AgIn0.95Sn0.05O2's bandgap is around 2.05 eV.

CsInSnS4 is a semiconductor with a bandgap of around 2.92 eV.